Some typical values of the band gap are 2.1 eV for BaPrCuS3, 2.43 eV for Sr2GaO3CuS, 1.45 eV for Cu2CdGeS0.8Se3.2, 1.41 eV for Cu1.85Zn0.66Cd0.44SnS4.1, 1.21 eV for CuIn3Se5 and 2.15 eV for Cu3TiO4.